| compound | value [muB per metal atom (Mo and Mn)], experimental |
|---|---|
| GaMo2C (P63/mmc, film, 3 K): Magnetic moment per metal atom (averaged over Mo and Mn) at 3 K in an in-plane field of 5 T, not yet saturated, of Mo2GaC with half of the Mo replaced by Mn; undoped Mo2GaC is nonmagnetic | 0.66 |